According to lab measurements, Sb6Pb4S13 (P1) has a unit cell of 25.01 Å³ per atom.
In the laboratory, LuPd2Pb (Fm-3m) shows a unit cell of a = 6.73 Å.
In the laboratory, Ba2BiSbO6 (Fm-3m) shows a unit cell of a = 8.579 Å, 15.79 Å³ per atom.
In the laboratory, Pb3SI3Br (P21/m, 293 K) shows a unit cell of 34.20 Å³ per atom.
According to lab measurements, Er2CrS4 (Pca21) has a unit cell of a = 12.555 Å, b = 7.536 Å, c = 12.481 Å, 21.09 Å³ per atom.
According to lab measurements, Y5Ge4 (Pnma, 298 K) has a unit cell of a = 7.637 Å, b = 14.695 Å, c = 7.711 Å, 24.04 Å³ per atom.
In the laboratory, HoPdBi (F-43m, powder, 300 K) shows a unit cell of a = 6.601 Å.
In the laboratory, Fe3H4S4O18 (P21/c) shows a unit cell of 10.63 Å³ per atom.
In the laboratory, CsFeTiO4 (Pbcm) shows a unit cell of a = 9.994 Å, b = 5.808 Å, c = 18.305 Å.
In the laboratory, Ca2PbAu2 (P4/mbm, 293 K) shows a unit cell of a = 8.038 Å, c = 3.825 Å, 24.72 Å³ per atom.
In the laboratory, Tb3Mn2C6 (P63/m) shows a unit cell of a = 8.105 Å.
In the laboratory, CaAl2Se4 (Cccm) shows a unit cell of a = 6.33 Å.
According to lab measurements, Sm4GaSbS9 (Aea2, 293 K) has a unit cell of a = 13.64 Å, b = 13.983 Å, c = 14.166 Å, 22.52 Å³ per atom.
In the laboratory, KZrVF7 (Pnna) shows a unit cell of a = 11.098 Å, b = 7.88 Å, c = 6.48 Å, 14.17 Å³ per atom.
In the laboratory, Cs2Na2B10O17 (C2/c) shows a unit cell of 12.22 Å³ per atom.
According to lab measurements, CuIn0.3Ga0.7SSe (I-42d) has a unit cell of a = 5.51 Å, c = 10.87 Å.